| Material | Band gap (eV) |
|---|---|
| CaBi2Nb2O9 | 3.46 |
| Nb3Cl8 | 1.12 |
| Nb5Ge3 | 0 |
| NaNbO3 | 3.4 |